{"formula": "RhGe (Pnma, below 6 K, from the heat capacity, on a polycrystal)", "source": "experimental", "Sommerfeld coefficient [mJ/(mol K²)]": 3.5}
{"formula": "Sn2Pd (I41/acd, at low temperatures, from the heat capacity, on a single crystal)", "source": "experimental", "Sommerfeld coefficient [mJ/(mol K²)]": 5.1}
{"formula": "Be13Np (Fm-3c, roughly, the value for 0 K, by heat capacity, on a single crystal)", "source": "experimental", "Sommerfeld coefficient [mJ/(mol K²)]": 900}
{"formula": "YCr6Ge6 (P6/mmm, at low temperatures, by heat-relaxation calorimetry, on a single crystal)", "source": "experimental", "Sommerfeld coefficient [mJ/(mol K²)]": 66}
{"formula": "MoP (P-6m2, from the heat capacity, on a single crystal)", "source": "experimental", "Sommerfeld coefficient [mJ/(mol K²)]": 2.4}
{"formula": "BaSbPt (P-6m2, by heat capacity, on single crystals)", "source": "experimental", "Sommerfeld coefficient [mJ/(mol K²)]": 6.9}
{"formula": "CeHRuSi (P4/nmm, from the specific heat)", "source": "experimental", "Sommerfeld coefficient [mJ/(mol K²)]": 26}
{"formula": "BeAu (P213, at a low temperature, from the heat capacity, on a polycrystal)", "source": "experimental", "Sommerfeld coefficient [mJ/(mol K²)]": 1.9}
{"formula": "YbNi4As2 (P42/mnm, below 6 K, from the heat capacity, on a single crystal)", "source": "experimental", "Sommerfeld coefficient [mJ/(mol K²)]": 96}
{"formula": "BiPd (P21, below 5 K, from the heat capacity, on a single crystal)", "source": "experimental", "Sommerfeld coefficient [mJ/(mol K²)]": 4.4}
{"formula": "YbIn5Co (P4/mmm, at a low temperature, from the heat capacity, on a single crystal)", "source": "experimental", "Sommerfeld coefficient [mJ/(mol K²)]": 12}
{"formula": "SrIr2 (Fd-3m, by heat capacity, on a polycrystal)", "source": "experimental", "Sommerfeld coefficient [mJ/(mol K²)]": 16}
{"formula": "Pr2Rh3Ge5 (Ibam, roughly, enhanced by low-lying crystal-field excitations, from the heat capacity, on a polycrystal)", "source": "experimental", "Sommerfeld coefficient [mJ/(mol K²)]": 162}
{"formula": "Nb (Im-3m, below 10 K, by thermal relaxation calorimetry, on a single crystal)", "source": "experimental", "Sommerfeld coefficient [mJ/(mol K²)]": 7.6}
{"formula": "Zr (P63/mmc)", "source": "experimental", "Sommerfeld coefficient [mJ/(mol K²)]": 2.8}
{"formula": "FeGeU (P21/m, roughly, from 2 to 7 K, from the heat capacity, on a pressed powder)", "source": "experimental", "Sommerfeld coefficient [mJ/(mol K²)]": 12}
{"formula": "BaCr2As2 (I4/mmm, at a low temperature, by relaxation calorimetry, on a single crystal)", "source": "experimental", "Sommerfeld coefficient [mJ/(mol K²)]": 19}